Take the bandgap of CsEuCl₃ to be about 2.91 eV.

Cs₂KBiCl₆ possesses a bandgap of 3.35 eV.

Hg₂Cl₂ is a wide-gap material whose bandgap is 3.5 eV.

Eg(TlCl) = 3.2 eV.

CeAl₂ has a bandgap of 0 eV. It is a metal.

CePd₂Al₃ has a bandgap of 0 eV. It is a metal.